| composition | nanoindentation hardness [GPa], experimental |
|---|---|
| Ni0.8Mn0.2 (Fm-3m) | 1.4 |
| Bi2Te3 (R-3m, load 0.005 N) | 0.9 |
| ScN (Fm-3m, film, 345 nm, (001) face) | 21 |
| BaGa2GeS6 (R3) | 4.7 |
| Ga2O3 (C2/m, film, (-311) face) | 17 |
| CaTi4(CuO4)3 (Im-3, polycrystal) | 11 |
| ErCrB4 (Pbam, polycrystal, 95% dense, load 0.551 N) | 28 |
| BN (P63mc, (0001) face) | 54 |
| ReB2 (P63/mmc, polycrystal, load 0.72 N) | 37 |
| LiNbO3 (R3c) | 6.6 |
| Cu3Sn (Pmmn) | 6.2 |
| Ti0.77Nb0.23C (Fm-3m, load 0.006 N) | 32 |